Laboratory data

| compound | unit cell, lab-measured |
|---|---|
| H4NF (P63mc) | a = 4.436 Å, c = 7.158 Å, 10.17 Å³ per atom |
| Cu2ZrS3 (P31c, 4-layer polytype) | a = 6.475 Å, c = 24.329 Å |
| Nd2W2O9 (P21/c, 290 K) | 12.76 Å³ per atom |
| MnOOH (C2/m, powder, beta-MnOOH, monoclinic layered, 300 K) | a = 5.654 Å, b = 2.891 Å, c = 4.835 Å |
| C4H3O4Cl (P21/c, 180 K) | 12.55 Å³ per atom |
| Zr3Pt3Sb4 (I-43d, powder) | a = 9.359 Å |
| CsMnF4 (P4/n, 24.3 K) | c = 6.307 Å |
| Mn2Ga2S5 (P-3m1, powder, 295 K) | c = 15.231 Å |